Measured properties

According to lab measurements, LiIO3 (P63, along c) has an electronic permittivity of 3.06. According to lab measurements, CdTe (F-43m) has an electronic permittivity of 7.1. In the laboratory, PbZr0.3Ti0.7O3 (P4mm, film, perovskite) shows an electronic permittivity of 5.82. According to lab measurements, Ar (Fm-3m) has an electronic permittivity of 1.66. According to lab measurements, Bi2S3 (Pnma, along b, 300 K) has an electronic permittivity of 13. In the laboratory, RbF (Fm-3m) shows an electronic permittivity of 1.96. In the laboratory, CdTe (F-43m) shows an electronic permittivity of 7.21. In the laboratory, Sn0.25Pb0.75Te (Fm-3m, film, 300 K) shows an electronic permittivity of 38. According to lab measurements, TiO2 (P42/mnm) has an electronic permittivity of 6.34. In the laboratory, CoAs3 (Im-3) shows an electronic permittivity of 26.25. According to lab measurements, ZnCu2SnS4 (I-4) has an electronic permittivity of 7.2. According to lab measurements, CdCr2S4 (Fd-3m, polycrystal, 295 K) has an electronic permittivity of 7.6. In the laboratory, SbAs (R3m) shows an electronic permittivity of 41.6. In the laboratory, YbF3 (Pnma, along c, 295 K) shows an electronic permittivity of 2.397. According to lab measurements, NaV2O5 (Pmmn, along a, 300 K) has an electronic permittivity of 4.9. In the laboratory, Al0.23In0.02Ga0.75N (P63mc, in the basal plane) shows an electronic permittivity of 4.93. According to lab measurements, Gd2CuO4 (I4/mmm, in the basal plane, 300 K) has an electronic permittivity of 5.9. In the laboratory, SnS (Pnma, along b, 300 K) shows an electronic permittivity of 19. In the laboratory, LiNbGeO5 (Pnma, along b) shows an electronic permittivity of 4.79. According to lab measurements, NiO (Fm-3m, at room temperature, by infrared reflectivity, on a single crystal) has an electronic permittivity of 5.25. According to lab measurements, CoO (Fm-3m, rocksalt, paramagnetic, 300 K) has an electronic permittivity of 5. According to lab measurements, KCl (Fm-3m) has an electronic permittivity of 2.19. In the laboratory, DyTaO4 (P2/c, ceramic, M'-type fergusonite, P2/a, 300 K) shows an electronic permittivity of 4.66. In the laboratory, CuAlO2 (R-3m, in the basal plane) shows an electronic permittivity of 5.1.